Reported measurements

- La (P63/mmc): Pressure above which compressed dhcp La has become predominantly fcc, in a study of its superconducting transition up to 40 kbar: value (measured) 23 kbar
- ReO3 (Pm-3m): Pressure at which cubic ReO3 transforms on compression to its more compressible phase with rotated ReO6 octahedra; the crystal softens as this pressure is approached from below: value (measured) 5 kbar
- YB6 (Pm-3m, 295 K): Zero-pressure bulk modulus, -V dp/dV, from a Rose-Vinet fit to the cell volume measured under hydrostatic pressure up to 320 kbar at room temperature: value (measured) 1659 kbar
- TlI (Cmcm, polycrystal, 300 K): Pressure at which TlI transforms from the orthorhombic (Cmcm) structure to the CsCl type on hydrostatic compression at 300 K; the CsCl type is the high-pressure phase: value (measured) 4.8 kbar
- HgSe (F-43m, 295 K): Hydrostatic pressure at which zinc-blende HgSe transforms to the denser cinnabar structure, at room temperature: value (measured) 9.5 kbar
- Yb2Pd2In (P4/mbm, powder, tetragonal P4/mbm to monoclinic P21/c, 290 K): tetragonal to monoclinic structural transition: value (measured) 6.5 kbar
- KI (Fm-3m): Pressure at which compressed KI changes from the rock-salt (B1) to the CsCl-type (B2) structure at room temperature, extrapolated from the phase boundary measured at higher temperatures: value (measured) 17.343 kbar
- Ca (Fm-3m, 295 K): Approximate pressure at which the room-temperature electrical resistance of calcium peaks: the resistance rises monotonically on compression up to this pressure and falls beyond it (sample resistance in an opposed-anvil cell, so not strictly hydrostatic): value (measured) 180 kbar
- Ba (Im-3m, 298 K): Equilibrium pressure of the bcc (Ba I) to hcp (Ba II) transition at 25 °C in a hydrostatic liquid (centre of the region of indifference), at which the two phases have equal Gibbs energy; bcc is stable below it and hcp above: value (measured) 56.27 kbar
- NaNO3 (R-3c): Zero-pressure bulk modulus K0 = -V dP/dV of calcite-type NaNO3 from its volume compression under pressure (with K' = 6.6); uncertainty 6 kbar: value (measured) 258 kbar
- K (Im-3m, 295 K): Pressure at which bcc potassium transforms to the fcc phase (K-II) on compression at room temperature: value (measured) 114 kbar
- Ba (Im-3m, 298 K): Equilibrium pressure at which bcc Ba (phase I) transforms to hcp Ba (phase II) at 25 degC; average of three measurements, uncertainty 1.2 kbar: value (measured) 55.3 kbar
- CrAs (Pnma, orthorhombic Pnma): complete suppression of helimagnetic order: value (measured) 7 kbar
- BaSe (Fm-3m, powder): Pressure at which rock-salt (B1) BaSe transforms to the CsCl (B2) structure on compression (uncertainty 2 kbar): value (measured) 60 kbar